| Material | Band gap (eV) |
|---|---|
| ScCuCa0.03O2 | 3.9 |
| CuAlGaO4 | 1.87 |
| CuBi(WO4)2 | 1.8 |
| CuSeO3 | 3.9 |